composition, source, value [cm-1/%]
"C (P63/mmc, monolayer, monolayer graphene): uniaxial tensile strain coefficient of the 2D peak", measured, -64
"C (P63/mmc, monolayer, monolayer graphene): uniaxial strain coefficient (not pressure) of G-, compression near zero strain, per % of compressive strain magnitude", measured, 33.1